Table 5. Band gap of some solids
Material	E_g (eV)
ZnCaOS	3.7
CaPt₃P	0
Ca₂FeOsO₆	1.2
Ca₂Sb₂O₇	4.02
CaBi₃	0
CaPd₂P₂	0
CaSiN₂ (orthorhombic)	4.16
Ca₅C₆₀	0
CaSnO₃	4.4
ScCuCa0.05O2	3.93